Bi1.5Sb0.5YO4Cl exhibits a bandgap of around 2.1 eV. CsCdYSe₃ (E_g = 2.54 eV) is a semiconductor. IrOsY is a metal (E_g = 0 eV). YPd₂Pb has no bandgap: it is a metal. The conduction band of YMn₂O₅ lies around 1.21 eV above its valence band. Pt₂Si₂Y is a metallic conductor, and has no bandgap.